Consider Cs2ZnSn3Se8, which has a band gap of around 2.12 eV.

C4H19Cs19Hg7N4Se19's band gap is 2.1 eV.